Task: give the experimental result for SmOF (Fm-3m).
Answer: unit cell a = 5.563 Å

Q: What unit cell has been measured for UIr3 (Pm-3m)?
A: a = 4.023 Å.

Task: give the experimental result for CaMn2O4 (Pbcm, 280 K).
Answer: unit cell a = 3.149 Å, b = 9.98 Å, c = 9.66 Å, 10.84 Å³ per atom

Task: give the experimental result for Ca3GeCl2O4 (Pnma, 295 K).
Answer: unit cell a = 11.704 Å, b = 10.343 Å, c = 5.708 Å, 17.28 Å³ per atom

Q: What unit cell has been measured for Zn3As2O6 (P21/c, 120 K)?
A: 15.22 Å³ per atom.

Q: What unit cell has been measured for Cu2Sc2Ge4O13 (P21/m, powder, monoclinic, 300 K)?
A: a = 12.336 Å, b = 8.703 Å, c = 4.888 Å.

Task: give the experimental result for CdH18C2S2N2O12 (P-1, 293 K).
Answer: unit cell 9.09 Å³ per atom

Q: What unit cell has been measured for MgAl2O4 (Fd-3m)?
A: a = 8.09 Å, 9.45 Å³ per atom.

Task: give the experimental result for Co8.1Fe0.9S8 (Fm-3m).
Answer: unit cell a = 9.946 Å

Task: give the experimental result for ZnAl2O4 (Fd-3m, polycrystal).
Answer: unit cell a = 8.079 Å

Q: What unit cell has been measured for BH4C6IClO2F (P-1, 123 K)?
A: 13.16 Å³ per atom.

Q: What unit cell has been measured for Cu3C4N20H12 (P-1, 296 K)?
A: 11.12 Å³ per atom.

Task: give the experimental result for Ba3Ta6Si4O26 (P-62m).
Answer: unit cell a = 9.001 Å, c = 7.734 Å, 13.91 Å³ per atom

Task: give the experimental result for Al2SiO5 (Pnnm).
Answer: unit cell a = 7.793 Å, b = 7.897 Å, c = 5.556 Å, 10.69 Å³ per atom

Task: give the experimental result for BaCuTeF (P4/nmm).
Answer: unit cell a = 4.43 Å, c = 9.371 Å

Q: What unit cell has been measured for YPd2Sn (Fm-3m, powder)?
A: a = 6.719 Å.